Nb3Pb is a metallic conductor, and has no bandgap.

The conduction band of PbIn6Te10 lies 1.08 eV above its valence band.

RbPb2Cl5 has a bandgap of 4.83 eV.

Pb2TiOF(SeO3)2Cl's bandgap is 3.34 eV.

Another example is PbO2, with a bandgap of approximately 1.7 eV.

PbGa4S7 is characterized by a bandgap of approximately 3.08 eV.